The forbidden gap of Ag6Ge10P12 (0.76 eV) is narrower than that of Rb2AgPS4 (2.6 eV).

Al1.04In0.96P2 has a 2.3 eV forbidden gap.

HfRuP is a metallic conductor, and has no forbidden gap.

Take the forbidden gap of Cd2P3Cl to be 1.87 eV.

Another example is AlPO4, with a forbidden gap of approximately 8.1 eV.

In(PO3)3 has a 5.6 eV forbidden gap.

E_g(BP) = 2.0 eV.

V2PO5 is known to have a forbidden gap of about 0.48 eV.

K2Ce(PO4)2 possesses a forbidden gap of around 2.46 eV.